Laboratory data

LiMgP0.83V0.17O4 (Pnma, UV-Vis diffuse reflectance) was studied experimentally, and its optical gap equals 3.9 eV.
Rb2LiVO4 (Cmc21, at an unstated temperature, by diffuse reflectance, on a polycrystalline sample) was studied experimentally, and its optical gap equals 3.8 eV.
CrSBr (Pmmn, film, 2 layers, micro-photoluminescence, 4 K) was studied experimentally, and its optical gap equals 1.33 eV.
AgInO2 (R-3m, from a Tauc plot, at an unstated temperature, by diffuse reflectance, on a powder) was studied experimentally, and its optical gap equals 2.1 eV.
Mo0.25W0.75S2 (P-6m2, 1 layer, reflectance contrast, 300 K) was studied experimentally, and its optical gap equals 1.9 eV.
As measured, LiCl (Fm-3m, lowest absorption peak) is found to have an optical gap of 8.6 eV.
As measured, MoSe2 (R3m, 3-layer polytype, nanostructure, 2 layers, photoluminescence, 4 K) is found to have an optical gap of 1.4 eV.
As measured, SrIn2O4 (Pnma, from a Tauc plot, at an unstated temperature, by diffuse reflectance, on a powder) is found to have an optical gap of 3.8 eV.
As measured, KPb2Br5 (P21/c, monoclinic, optical absorption edge) is found to have an optical gap of 3.46 eV.
As measured, NaGe3P3 (Pmc21, at an unstated temperature, by diffuse reflectance) is found to have an optical gap of 2.06 eV.
SnO2 (P42/mnm, film, optical absorption) was studied experimentally, and its optical gap equals 3.89 eV.
As measured, CsI (Pm-3m, film, 30 nm, UV-Vis absorbance) is found to have an optical gap of 5.2 eV.
Zn0.99Ga0.01O (P63mc, film, Tauc plot from transmittance and reflectance) was studied experimentally, and its optical gap equals 3.31 eV.
CrSBr (Pmmn, for light polarised along b, the peak of an exciton, at 20 K, by reflectance spectroscopy, on thin flakes) was studied experimentally, and its optical gap equals 1.37 eV.
As measured, Cs3Bi0.4Sb1.6Br9 (P-3m1, absorption edge) is found to have an optical gap of 2.47 eV.
As measured, ZnO0.986F0.014 (P63mc, film, transmittance) is found to have an optical gap of 3.35 eV.
Al0.12In0.88N (P63mc, wurtzite, optical transmittance, 300 K) was studied experimentally, and its optical gap equals 1.8 eV.
As measured, BaGdCuSe3 (Cmcm, at an unstated temperature, by diffuse reflectance) is found to have an optical gap of 1.96 eV.
CaF2 (Fm-3m, synchrotron normal-incidence reflectance) was studied experimentally, and its optical gap equals 11.11 eV.
V2O5 (Pmmn, powder, diffuse reflectance) was studied experimentally, and its optical gap equals 2.31 eV.
Ca3V2O8 (R3c, powder, UV-vis diffuse reflectance onset) was studied experimentally, and its optical gap equals 3.55 eV.
As measured, SiO2 (P3121, onset of low-loss EELS in a TEM) is found to have an optical gap of 9.65 eV.
ScNbO4 (P2/c, from a fit with excitons, not a Tauc plot, at room temperature, by diffuse reflectance, on a powder) was studied experimentally, and its optical gap equals 4.8 eV.
Sr0.8La0.2Ti0.9Fe0.1O3 (Pm-3m, doped, perovskite, spectroscopic ellipsometry) was studied experimentally, and its optical gap equals 0.83 eV.
As measured, MoS0.42Se1.58 (P-6m2, 1 layer, photoluminescence from 5 to 277 K, 0 K) is found to have an optical gap of 1.7 eV.
As measured, CdO0.94F0.06 (Fm-3m, film, optical spectroscopy) is found to have an optical gap of 2.61 eV.
As measured, MoSe2 (P63/mmc, monolayer, 1H monolayer, photoluminescence, 77 K) is found to have an optical gap of 1.59 eV.
As measured, C46H32 (Pna21, film, UV-vis absorption onset) is found to have an optical gap of 2.03 eV.
GeSe (P63mc, nanostructure, synchrotron FTIR absorbance, 295 K) was studied experimentally, and its optical gap equals 0.5 eV.
Cs2TiAg2S4 (P42/mcm, at an unstated temperature, from optical measurements) was studied experimentally, and its optical gap equals 2.44 eV.
Zn0.91Al0.09O (P63mc, doped, wurtzite, optical transmission, 300 K) was studied experimentally, and its optical gap equals 3.7 eV.
La0.03Ba0.97SnO3 (Pm-3m, film, optical transmission and reflection) was studied experimentally, and its optical gap equals 3.59 eV.